Band gap
- PdCoO2: 0 eV
- cobalt(II) tantalate: 3.22 eV
- CoU6: 0 eV
- cobalt ditelluride: 0 eV
- cobalt diarsenide (CoAs2): 0.35 eV
- Co(SbO3)2: 1.82 eV
- CoBi: 0 eV
- cobalt diantimonide: 0.17 eV
- cobalt triantimonide (CoSb3): 0.23 eV
- Lu2CoGa8: 0 eV